Another example is Sr2SiS4, with a bandgap of around 4.35 eV. LaS0.513Se0.487F has a bandgap of 2.35 eV. What is the bandgap of SnS1.74Se0.26? It is 1.92 eV. How wide is the bandgap in BaGa2GeS6? It's 3.26 eV.